Cd0.5Ca0.5O ($E_g$ = 2.83 eV) is a semiconductor. The gap of C₁₀H₄N₄S₄ is about 2.61 eV. KC₈ is a metal, with no gap. Pu₂C₃ is a metallic conductor, and has no gap. MoC0.5 is a metal ($E_g$ = 0 eV). Ce₂C₃ is a metal, with no gap. KHgC₄ has no gap: it is a metal. Lu₂C₃ has a gap of 0 eV. It is a metal. C₁₀H₈ possesses a gap of approximately 5.0 eV. NbC0.5 has no gap: it is a metal.